Band gap
- KPbBiSe3: 0.58 eV
- K2TeBr6: 2.17 eV
- K3Sb (α): 1.1 eV
- Kr: 11.61 eV
- LaB4: 0 eV
- LaPb3: 0 eV